How wide is the bandgap in Lu0.5Er0.5VO4? It's approximately 3.68 eV. VN0.80 has a bandgap of 0 eV. It is a metal. ZrV2O7 is characterized by a bandgap of 2.05 eV. The accepted value for the bandgap of Sr2V2Se3O13 is about 2.96 eV. PrVO4 is characterized by a bandgap of 3.06 eV. For Sr3V2O8, the bandgap is about 3.75 eV.